The bandgap of KOs₂O₆ is 0 eV, as it is metallic. For CeSbSe₂O, E_g = 0.6 eV. YMnO₃ is known to have a bandgap of 1.28 eV. With a bandgap of about 0.6 eV, V₂O₃ is a semiconductor. NiOOH has a 1.75 eV bandgap. Consider Sr₂CaWO₆, which has a bandgap of 3.6 eV.